Sr3Ti2O7 (I4/mmm, polycrystal): Sn fraction x in Sr3(Ti1-xSnx)2O7 ceramics above which octahedral tilting sets in and the orthorhombic Amam phase begins to appear beside the untilted tetragonal I4/mmm phase by measurement -> value 0.2 Sn fraction of the Ti sites